Band-gap energy
- LiAlB14: 1.82 eV
- lithium oxide: 8.0 eV
- lutetium lithium fluoride (LiLuF4): 11.0 eV
- LiMgBi: 0.4 eV
- lutetium nickel borocarbide (LuNi2B2C): 0 eV
- lutetium triiodide: 4.2 eV